Take the gap of Li3VO4 to be 3.87 eV. LiB3O5 is an insulator whose gap is 7.78 eV. The valence and conduction bands of NaLiZnS2 are separated by 3.41 eV. Li2O2 is known to have a gap of 3.0 eV.